CsHgGdSe3 (Eg = 2.54 eV) is a semiconductor. Sr3Ge2O4Se3 is a semiconductor whose band gap is about 2.96 eV. MgSe is known to have a band gap of about 4.05 eV. K2EuGeSe5's band gap is about 1.84 eV. The band gap in AgIn5Se8 amounts to 1.1 eV. Sr3Sc2Ag2Se2O5 possesses a band gap of 2.4 eV. GeS0.15Se0.85 is a semiconductor whose band gap is approximately 1.21 eV. With a band gap of 1.69 eV, Ce4Se3O4 is a semiconductor. The accepted value for the band gap of SnTe(PbSe)4 is 0.14 eV. The conduction band of SrZnSnSe4 lies about 2.14 eV above its valence band.